Zinc fluoride is characterized by a band gap of 7.0 eV.

Consider KSrCO3F, which has a band gap of 6.36 eV.

Potassium fluoride is an insulator with a band gap of about 10.8 eV.

CF0.5's band gap is 2.2 eV.

SrCuSF has a 3.1 eV band gap.

The accepted value for the band gap of calcium fluoride (CaF2) is 12.0 eV.

NdSF exhibits a band gap of 2.6 eV.

The band gap in Swarts reagent (SbF3) amounts to around 4.3 eV.

Take the band gap of gallium fluoride to be around 9.8 eV.

Cd2NF possesses a band gap of 2.48 eV.